Laboratory data

- NdMo16O44 (R-3, 293 K): unit cell (measured) a = 10.768 Å, c = 27.522 Å, 15.10 Å³ per atom
- VRhO4 (P42/mnm): unit cell (measured) a = 4.567 Å
- In2AsPt8 (P4/mmm, powder): unit cell (measured) a = 3.987 Å, c = 11.113 Å
- EuTa2O6 (Pnma): unit cell (measured) a = 11.02 Å, b = 7.64 Å, c = 5.61 Å, 13.12 Å³ per atom
- KCrClO3 (P21/c, 293 K): unit cell (measured) 19.11 Å³ per atom
- Sb (R-3m, A7 (Sb-I), 4 K): unit cell (measured) a = 4.301 Å
- NdAl5Ni2 (Immm, polycrystal): unit cell (measured) b = 7.051 Å
- C5NF5 (P21/c, 100 K): unit cell (measured) 12.61 Å³ per atom
- K2Zr(BO3)2 (R-3m): unit cell (measured) a = 5.283 Å, c = 17.518 Å
- Hg2BrN (P63/mmc): unit cell (measured) a = 6.65 Å, c = 11.26 Å
- TiBi2 (Fddd, 298 K): unit cell (measured) a = 5.765 Å, b = 10.316 Å, c = 19.488 Å
- GdCo4Ni (P6/mmm): unit cell (measured) a = 4.959 Å, c = 3.977 Å
- NdRuAsO (P4/nmm, powder, ZrCuSiAs type, tetragonal, 300 K): unit cell (measured) a = 4.073 Å, c = 8.288 Å
- TaTc (Pm-3m): unit cell (measured) a = 3.172 Å, 15.96 Å³ per atom
- ScPtGa (Pnma, powder): unit cell (measured) a = 6.308 Å, b = 4.334 Å, c = 7.514 Å
- Pb2BO3Br (P321): unit cell (measured) a = 4.96 Å, c = 6.733 Å